[lab-measured] Pd2SnU2 (P4/mbm, at 10 K, by neutron diffraction): magnetic order = antiferromagnetic
[lab-measured] CeCu2Ge2 (I4/mmm, of the Ce moments, in a spiral with k = (0.285, 0.285, 0.54), at 1.5 K, by neutron scattering, on a single crystal, for Ce): magnetic order = antiferromagnetic
[lab-measured] Mn3Ga0.45Sn0.55C (Pm-3m, cubic antiperovskite, 6 K): magnetic order = antiferromagnetic
[lab-measured] AlO3Yb (Pnma, at low temperature): magnetic order = antiferromagnetic